The band gap is 3.5 eV for sodium hexatitanate, 3.9 eV for Ca2CdTeO6, 0 eV for lanthanum cobalt oxyphosphide (LaCoPO) and 3.79 eV for K0.8Ti1.73Li0.27O4.